Some typical values of the band gap are 3.4 eV for Sb4Br2O5, 2.21 eV for GdFeO3, 3.9 eV for Li2SrTa2O7, 2.96 eV for Li2Co(WO4)2, 1.7 eV for Ca2CuO3 and 5.1 eV for SnB2O3F2.